Table 7. Band-gap energy of some solids
Material	Eg (eV)
K₂V₃O₈	0.5
tetravanadium heptoxide	0.15
V₅Al₈	0
vanadium metal	0